Cs3Bi2Br9 has a 2.54 eV energy gap.

Cs2SnI3.18Br2.82 is a semiconductor. Its energy gap is 1.52 eV.

For Cs2TiI2Br4, $E_g$ = 1.38 eV.

$E_g$(CsTi0.5W1.5O6) = 3.5 eV.

How wide is the energy gap in CsBr? It's 7.3 eV.

CrSi has no energy gap: it is a metal.

What is the energy gap of Rb2Cr3As3? It has none, as it is a metal.

What is the energy gap of SrCrO4? It is 2.44 eV.

Another example is CrSiTe3, with an energy gap of approximately 0.4 eV.

CeCrGe3 has no energy gap: it is a metal.